How wide is the forbidden gap in Lu₂S₃? It's 3.18 eV.

Lu0.5Tm0.5VO4 exhibits a forbidden gap of 3.66 eV.